Values from experiment

## C6Cl4O2 (P21/c, 298.15 K)
Measured results
heat capacity: 193.8 J/(mol K)

## H4NClO4 (Pnma, powder, 298.15 K)
Measured results
heat capacity: 128.1 J/(mol K)

## Fe2SiO4 (Fd-3m, 298 K)
Measured results
heat capacity: 131.1 J/(mol K)

## UAs2 (P4/nmm, 298.15 K)
Measured results
heat capacity: 79.95 J/(mol K)

## MoS2 (P63/mmc, 298.15 K)
Measured results
heat capacity: 63.6 J/(mol K)

## Mn2O3 (Pbca, 298.15 K)
Measured results
heat capacity: 101.8 J/(mol K)

## In0.5P0.5 (F-43m, 298 K)
Measured results
heat capacity: 22.76 J/(mol K)

## KOH (P21/m, powder, 298.15 K)
Measured results
heat capacity: 68.94 J/(mol K)

## Ho2Ge2O7 (P41212, polycrystal, 298 K)
Measured results
heat capacity: 223.9 J/(mol K)

## Mn3O4 (I41/amd, 298.15 K)
Measured results
heat capacity: 142 J/(mol K)

## NbB2 (P6/mmm, 298.16 K)
Measured results
heat capacity: 49.41 J/(mol K)

## Rb2CO3 (P21/c, 298.15 K)
Measured results
heat capacity: 118 J/(mol K)

## Ga2S3 (Cc, powder, monoclinic ordered metal-deficient zinc blende, 298 K)
Measured results
heat capacity: 112.6 J/(mol K)

## Be2SiO4 (R-3, 298.15 K)
Measured results
heat capacity: 95.62 J/(mol K)

## Sr5Nb4O15 (P-3c1, powder, 298 K)
Measured results
heat capacity: 477.8 J/(mol K)

## BeO (P63mc, 300 K)
Measured results
heat capacity: 25.74 J/(mol K)